CsVO3
Band gap: 3.1 eV

CsZnDyTe3
Band gap: 2.12 eV

Cs2NaLu0.995Ce0.005Br6
Band gap: 6.46 eV

CsHf0.5W1.5O6
Band gap: 3.5 eV

CsHfCuSe3
Band gap: 1.2 eV

CsPb2Cl1.77Br3.23
Band gap: 3.91 eV